Take the band gap of hafnium triselenide (HfSe3) to be 1.02 eV.

Rb3Cu8Se6 has a band gap of 0 eV. It is a metal.

Palladium diselenide and Pb3Se2Br2 have band gaps of 0.4 and 1.48 eV, respectively.

How wide is the band gap in Zn0.92Cd0.08Se? It's 2.61 eV.

CsCdCeSe3 is a semiconductor with a band gap of 2.4 eV.